Reported measurements

| formula | formation enthalpy [kJ/mol], measured |
|---|---|
| KO2 (I4/mmm, 298 K) | -285 |